Ho3GaS6 possesses a band gap of 3.03 eV. E_g(AgGaTe2) = 1.32 eV. Sr2GaSbO6's band gap is around 3.83 eV. E_g(CuAlGaO4) = 1.87 eV. Ga0.995B0.005Se is a semiconductor with a band gap of about 1.96 eV. How wide is the band gap in GaTe0.6Se0.4? It's 1.78 eV. The band gap is 3.5 eV in CdGa2O4, against 2.34 eV in Zn0.9Mn0.1Ga2Se4. For GaAs0.6P0.4, the band gap is about 1.91 eV. What is the band gap of Ga2S3? It is 2.84 eV.